The band gap is 2.46 eV for Ba2CoWO6 and 3.1 eV for BaSnO3.